Consider NiC₂(SN)₂, which has a bandgap of 2.5 eV. Ce₂C₃ is a metal, with no bandgap. The bandgap in C₄H₈N₂O₃ amounts to 4.95 eV. ZnCN₂ is characterized by a bandgap of 4.32 eV.